| Compound | Eg (eV) |
|---|---|
| V₃Ga | 0 |
| ScV0.3P0.7O4 | 3.94 |
| Ba₂V₂O₇ | 3.09 |
| FeVO₄ | 2.1 |
| Lu0.5Dy0.5VO4 | 3.64 |
| Sr₃V₂O₈ | 3.75 |